For Ru₂UZn₂₀, the gap is zero. BiRu has a gap of 0 eV. It is a metal. RuS₂ possesses a gap of approximately 1.3 eV. PRuTi is a metal, with no gap. RuS1.95 possesses a gap of approximately 1.36 eV. For Pr₂Ru₂O₇, the gap is approximately 0.25 eV.